Values from experiment

According to lab measurements, SnMo6S8 (R-3) has a unit cell of a = 9.18 Å, c = 11.36 Å, 18.4 Å³ per atom.